| Compound | Gap (eV) |
|---|---|
| V3Ge2 | 0 |
| Sr1.31Pb0.69GeSe4 | 1.65 |
| Cs4GeP4S12 | 3.1 |
| SrGeOSe2 | 3.16 |